Na2Ta4O11 exhibits a gap of approximately 4.3 eV.

For lanthanum aluminate (LaAlO3), E_g = 5.6 eV.

BaAl2B2O7 is characterized by a gap of 6.19 eV.

Bi4BrI3O4 is a semiconductor. Its gap is around 1.78 eV.